The band gap in Zn2In2S5 amounts to about 2.62 eV.

Another example is Ca2InSbO6, with a band gap of 4.5 eV.

InTlSnS4 is characterized by a band gap of 1.8 eV.

The conduction band of Al0.28In1.72Se3 lies approximately 2.0 eV above its valence band.

For hafnium indium carbide (Hf2InC), the band gap is zero.

The band gap of silver indium oxide is 1.92 eV.

The band gap of CeIn2Ni9 is 0 eV, as it is metallic.

Copper indium selenide (CuInSe2)'s band gap is 1.02 eV.

Bi2InTaO7 has a band gap of approximately 2.81 eV.

The band gap of U2Pd2In is 0 eV, as it is metallic.